Table 9. Gap of some solids
Material	E_g (eV)
NiO	3.85
Lu₃NbO₇	3.8
Ni₃(PO₄)₂	4.74
KAl0.33Te1.67O6	2.05
Pr₃IrO₇	0.5
Ca₂Sb₂O₇	4.02